Some typical values of the bandgap are 0 eV for LaIrGe3, 2.52 eV for cadmium thiogermanate, 1.78 eV for Cu1.95Zn1.00Ge0.37Si0.64Se4, 1.26 eV for Cu2GeS1.2Se1.8, 1.07 eV for Cu2GeS0.6Se2.4 and 2.34 eV for Eu2MnGe2S6O.